For Mg2Ge0.8Si0.2, Eg = 0.71 eV. Hf₂Ge has no band gap: it is a metal. What is the band gap of Li₄MgGe₂S₇? It is about 4.12 eV. Consider Ag₆Ge₁₀P₁₂, which has a band gap of 0.76 eV.